YMoB4 possesses an energy gap of about 0.28 eV. YRu2B2C has no energy gap: it is a metal. Strontium tetraborate (SrB4O7) has an energy gap of approximately 10.33 eV. What is the energy gap of ytterbium hexaboride? It is about 0.3 eV. With an energy gap of 1.56 eV, B (β-rhombohedral) is a semiconductor. LuCo3B2 is a metal (Eg = 0 eV). How wide is the energy gap in Sr2Mg(BO3)2? It's approximately 7.21 eV. The energy gap of Cd12Ge17B8O58 is 4.27 eV. The energy gap of iron monoboride (FeB) is 0 eV, as it is metallic. With an energy gap of around 2.34 eV, BaBiBS4 is a semiconductor.